BaZr0.84Fe0.16O3 ($E_g$ = 3.0 eV) is a semiconductor.

$E_g$(CsBa2Nb3O10) = 3.25 eV.

What is the bandgap of Ba1.764H2.529I? It is 3.1 eV.

Another example is BaCoSO, with a bandgap of approximately 1.3 eV.

BaGdCuSe3 is a semiconductor with a bandgap of 1.96 eV.

Another example is BaHf0.64Zr0.36S3, with a bandgap of around 1.96 eV.

With a bandgap of 4.48 eV, BaZn(TeO3)Cl2 is a wide-gap material.

BaFe1.79Se3 has a 0.3 eV bandgap.

Ba2Pt9B6 is a metal, with no bandgap.

Take the bandgap of Ba2In2Si3O10S to be approximately 4.64 eV.